## EuCo2P2 (I4/mmm, against EuF₃, at 300 K, by Mössbauer spectroscopy, on a polycrystal, for Eu)
Measured results
isomer shift: -10 mm/s

## FeSi (P213, against α-iron, by Mössbauer spectroscopy, for Fe)
Measured results
isomer shift: 0.28 mm/s

## EuFe2As2 (I4/mmm, roughly, against α-iron at room temperature, at 300 K, by Mössbauer spectroscopy, on a powder, for Fe)
Measured results
isomer shift: 0.41 mm/s

## SnO (P4/nmm, against BaSnO₃, at room temperature, by Mössbauer spectroscopy, on a bulk sample, for Sn)
Measured results
isomer shift: 2.7 mm/s